When Tl2Sn(AsSe3)2 (P-3, powder, diffuse reflectance) is measured, the band gap is 1.08 eV.

When Sr0.975La0.025TiO3 (Pm-3m, nanostructure, diffuse reflectance) is measured, the band gap is 3.13 eV.

Researchers measured TiSe2 (P-3m1, few layer, 2 layers, normal phase, 2 trilayers, ARPES lineshape fitting, 300 K) and found that its band gap is 0.05 eV.

Researchers measured Ba3Sc2Ag2Se2O5 (I4/mmm, powder, diffuse reflectance) and found that its band gap is 2.58 eV.

When RuS2 (Pa-3, optical) is measured, the band gap is 1.3 eV.

When Bi1.08Sn0.02Sb0.9Te2S (R-3m, doped, tetradymite, rhombohedral, temperature-dependent resistivity) is measured, the band gap is 0.33 eV.

Researchers measured Al0.34Ga0.66N (P63mc, room-temperature band-edge photoluminescence) and found that its band gap is 4.15 eV.

When AgI (F-43m) is measured, the band gap is 2.91 eV.

When Tl2CdSnSe4 (I-42m, optical absorption, 300 K) is measured, the band gap is 1.32 eV.

Researchers measured CdSb (Pbca, quoted from Ermanis and Miller (1961), 300 K) and found that its band gap is 0.45 eV.

When Cu1.79Bi0.21O (Pn-3m, film, optical reflectance) is measured, the band gap is 2.22 eV.

When Rb6(PS5)(P2S10) (P21/c, diffuse reflectance, 298 K) is measured, the band gap is 2.3 eV.

When Nb2Cu3O8 (P-1, film, 145 nm, UV-vis absorption edge, 295 K) is measured, the band gap is 2.5 eV.

When SrTa2O6 (P4/mbm, powder, diffuse-reflection absorption spectroscopy) is measured, the band gap is 3.8 eV.

When Si3Os2 (Pbcn, film, 41 nm, FTIR transmission, 77 K) is measured, the band gap is 1.01 eV.

Researchers measured Li6PS5I (F-43m, powder, UV-vis diffuse reflectance) and found that its band gap is 3.91 eV.